Table 2. Band gap of some solids
Material	$E_g$ (eV)
Eu(CdSb)₂	0.52
Ba₂Cd(BO₂)₆	4.59